CdTl₂Se₄
Band gap: 0.84 eV

CdP₂
Band gap: 2.02 eV

Cd
Band gap: 0 eV

CdSiO₃
Band gap: 5.1 eV

EuCdGeS₄
Band gap: 2.5 eV

Cu₃Cd₂In₃S₈
Band gap: 1.43 eV

Cd0.245Hg0.755Te
Band gap: 0.14 eV

CdYb₂S₄
Band gap: 2.5 eV

Tl₄CdI₆
Band gap: 2.8 eV

Al₂CdSe₄
Band gap: 2.95 eV